[measured] TaSe2 (P63/mmc, powder): Te content x in TaSe2-xTex (1% of the Se replaced) that is already enough to change the stacking of 2H-TaSe2 to the 3R polytype in powders sintered at 1000 C; it is the lowest Te content reported, so an upper bound on the range of the 2H phase: value = 0.02 x in TaSe2-xTex